{"formula": "SrSnO3 (Pnma, powder): Volume of the orthorhombic unit cell (four formula units) of SrSnO3 with 10% of the Sn replaced by Fe; the volume itself, not a change", "source": "experimental", "value [nm3]": 0.261}